Experimental results

formula	band gap (experimental) [eV]
Zn0.996Bi0.004O (P63mc, film, optical transmittance and reflectance)	3.27
CaZn2N2 (P-3m1, ceramic, trigonal, isostructural to CaMg2N2, photoluminescence, 10 K)	1.98
SiC (R3m, the lowest indirect exciton gap, at an unstated temperature)	2.73
WS2 (P63/mmc, film, 2 layers, electron and hole threshold voltages of an ionic-liquid-gated transistor)	1.82
MoO3 (Pnma, orthorhombic layered)	3.0
Cu2.10Zn1.02Ge0.77Si0.20Se4 (I-4, diffuse reflectance)	1.41
KHgAs (P63/mmc, thermal activation fit of resistivity)	0.14
AgAlSe2 (I-42d)	2.5
Ga0.95Co0.05N (P63mc, nanostructure, cathodoluminescence, 20 K)	3.49
GaPO4 (P3121)	7.1
Ba(CuSe)2 (Pnma, film, transmission and reflectance)	1.89
Li3SrMnN3 (R-3, powder, diffuse reflectance)	1.11
ZnGeN2 (P63mc, optical transmission and photoluminescence, 295 K)	2.99
IrSi3As3 (Cm, powder, diffuse reflectance)	1.2
LaBi2ClO4 (P21/c, powder, optical absorption edge)	2.79
Cu7GeSe5I (F-43m, cubic argyrodite, optical transmission, 300 K)	1.37